Take the band gap of K6CdTe4 to be approximately 2.51 eV. Take the band gap of Cu3Cd2In3S8 to be 1.43 eV. How wide is the band gap in Ag2CdGeS4? It's 2.32 eV. The band gap in Cu2CdGeS1.6Se2.4 amounts to 1.61 eV. Cu1.85Zn0.66Cd0.44SnS4.1 and CdSnSCl2 have band gaps of 1.41 and 2.87 eV, respectively.